For NaSbTe2, the forbidden gap is around 0.47 eV.

Al0.8Ga0.2Sb is characterized by a forbidden gap of 1.49 eV.

RbSb is a semiconductor. Its forbidden gap is 0.88 eV.

NdOs4Sb12 is a metal (Eg = 0 eV).